Cs4Cd(BiCl6)2 is a wide-gap material whose gap is 3.2 eV. What is the gap of Cs2TiAg2S4? It is 2.44 eV. The conduction band of CrO3 lies 2.0 eV above its valence band. BaCr2As2 is a metal (E_g = 0 eV). IrCr3 has a gap of 0 eV. It is a metal. CrSbSe3 exhibits a gap of about 0.7 eV. For Cr2AlC, the gap is zero. For CrI3, E_g = 1.2 eV. CrPS4 (C2) possesses a gap of approximately 2.0 eV. CrSb2 is characterized by a gap of 0.16 eV.